It takes around 3.2 eV to lift an electron across the band gap of Hg3Se2Cl2.

Pb4SCl6's band gap is around 2.5 eV.

With a band gap of around 3.79 eV, ThNCl is a wide-gap material.

For CuCl, E_g = 3.4 eV.

How wide is the band gap in Pb2Pd(SeO3)2Cl2? It's 1.96 eV.

What is the band gap of Ba1.724H2.447Cl? It is 3.1 eV.

It takes 2.4 eV to lift an electron across the band gap of Cu(OH)Cl.

For CsBa2GeS4Cl, E_g = 3.33 eV.

How wide is the band gap in RbZn2BO3Cl2? It's about 6.26 eV.

Bi1.5Sb0.5YO4Cl is known to have a band gap of 2.1 eV.